Experimental results

formula & method & value [T/GPa] \\
\hline
Gd(SiRu)2 (I4/mmm): Widening of the magnetic-field range of the skyrmion lattice phase per GPa of uniaxial compression along the c axis (positive means a wider range; uniaxial stress, not biaxial strain; derived from dilatometry) & experiment & 0.07 \\